Laboratory data

- TeOF2 (P21): unit cell (lab-measured) 15.07 Å³ per atom
- KCd13 (Fm-3c): unit cell (lab-measured) a = 13.79 Å
- Rb2NaFeF6 (Fm-3m, 293 K): unit cell (lab-measured) a = 8.462 Å
- CsLiP2O6 (Fdd2, 296 K): unit cell (lab-measured) a = 19.009 Å, b = 19.402 Å, c = 13.18 Å, 15.19 Å³ per atom
- Pr4Se3O4 (Amm2): unit cell (lab-measured) b = 4.028 Å
- TlCuPS3 (P21/c): unit cell (lab-measured) a = 7.19 Å, b = 9.042 Å, c = 10.833 Å
- C16H22Br2I4N2Pb (P21, 173 K): unit cell (lab-measured) 14.19 Å³ per atom
- CuH3C5SNCl (P21/c, 293 K): unit cell (lab-measured) 12.50 Å³ per atom
- NdZn2 (Imma): unit cell (lab-measured) a = 4.597 Å, b = 7.408 Å, c = 7.555 Å, 21.44 Å³ per atom
- Ca5P3O12F (P63/m): unit cell (lab-measured) a = 9.397 Å, c = 6.878 Å, 12.52 Å³ per atom
- Ge3Bi2O9 (P63/m): unit cell (lab-measured) a = 7.006 Å, c = 9.786 Å, 14.86 Å³ per atom
- C14H6Ag2N2NiO10 (P-1, 298 K): unit cell (lab-measured) 11.12 Å³ per atom
- Ca3Zn3Te2O12 (Ia-3d): unit cell (lab-measured) a = 12.632 Å, 12.60 Å³ per atom
- Ca2AgSi3 (Fmmm): unit cell (lab-measured) a = 8.315 Å, b = 14.391 Å, c = 8.646 Å
- PH11C5N2O5 (P-1, 120 K): unit cell (lab-measured) 9.31 Å³ per atom
- U3Ni2O9F16 (P63/mmc, 193 K): unit cell (lab-measured) a = 7.986 Å, c = 16.566 Å, 15.25 Å³ per atom
- AgAu (Fm-3m): unit cell (lab-measured) a = 4.082 Å
- CaCO3 (P212121): unit cell (lab-measured) a = 4.367 Å, b = 6.583 Å, c = 8.428 Å, 12.11 Å³ per atom
- YBaCo3.2Fe0.8O7 (P31c, trigonal swedenborgite type, 300 K): unit cell (lab-measured) a = 6.294 Å, c = 10.245 Å
- As2O3 (P21/c): unit cell (lab-measured) 15.41 Å³ per atom
- HoN (Fm-3m): unit cell (lab-measured) a = 4.87 Å, 14.44 Å³ per atom
- Y4H9NO13 (P21): unit cell (lab-measured) 10.11 Å³ per atom
- Er0.75Ca0.25MnO3 (Pnma, 295 K): unit cell (lab-measured) a = 5.648 Å, b = 7.428 Å, c = 5.27 Å
- SrMgIn3 (I-4m2): unit cell (lab-measured) a = 4.689 Å, c = 12.629 Å
- SrAlGeH (P3m1, powder, 295 K): unit cell (lab-measured) a = 4.242 Å
- TlInTe2 (I4/mcm): unit cell (lab-measured) a = 8.478 Å, c = 7.186 Å, 32.28 Å³ per atom
- CuHClO (P21/c): unit cell (lab-measured) a = 6.127 Å
- YbFWO4 (P-1): unit cell (lab-measured) a = 4.69 Å, b = 5.91 Å, c = 6.771 Å
- Cs2Hg3(SnS4)2 (P-1): unit cell (lab-measured) a = 7.878 Å, b = 9.157 Å, c = 6.803 Å
- RbAuS (Cmcm): unit cell (lab-measured) a = 6.639 Å, b = 8.119 Å, c = 6.596 Å
- MgO (Fm-3m, 298 K): unit cell (lab-measured) a = 4.21 Å, 9.33 Å³ per atom
- NaSi2BH2O7 (P21): unit cell (lab-measured) 10.61 Å³ per atom